The valence and conduction bands of GeAs are separated by 0.8 eV. The forbidden gap of FeAs₂ is about 0.2 eV.